PdSi has a forbidden gap of 0 eV. It is a metal.

Take the forbidden gap of Cu2PbSiS4 to be 1.69 eV.

What is the forbidden gap of Mg2Ge0.8Si0.2? It is 0.71 eV.

Cu2BaSiSe4 is a semiconductor. Its forbidden gap is about 2.62 eV.

What is the forbidden gap of Na2Ba6Si46? It has none, as it is a metal.

How wide is the forbidden gap in Ca2Si5N8? It's 4.96 eV.